Experimental results

compound	value (measured) [mole fraction x of CoSe]
InCuSe2 (I-42d, polycrystal): Upper limit of the CoSe fraction x in (CuInSe2)1-x(CoSe)x, where Co replaces Cu and In equally, for which the cation-ordered chalcopyrite phase persists; from x = 0.1 to 0.25 it gradually turns into a phase with Cu, Co and In mixed at random on the cation sites	0.1